Experimental results

composition, source, value [dimensionless]
"Sn3N4 (Fd-3m): Average mode Grüneisen parameter, -dln(frequency)/dln(volume), of the Raman bands of spinel Sn3N4, from their measured shifts with pressure; positive means the modes stiffen under compression", experimental, 0.95